Na₂Cr₃As₃ has no band gap: it is a metal.

Niobium diarsenide (NbAs₂) has a band gap of 0 eV. It is a metal.

For IrAsSb, Eg = 0.4 eV.

The valence and conduction bands of germanium monoarsenide are separated by about 0.8 eV.